Cu0.7Zn0.3 is a metallic conductor, and has no band gap.

The band gap of TaCuS₃ is about 1.24 eV.

The band gap of LaCu₂Si₂ is 0 eV, as it is metallic.

The accepted value for the band gap of CuN₃ is about 4.17 eV.